Take the band gap of CaMgSi to be approximately 0.26 eV. SiMo3 is a metallic conductor, and has no band gap. URu2Si2 has no band gap: it is a metal. Fe5Si3 is a metallic conductor, and has no band gap. Lu2Fe3Si5 has a band gap of 0 eV. It is a metal. LuCu2Si2 has a band gap of 0 eV. It is a metal.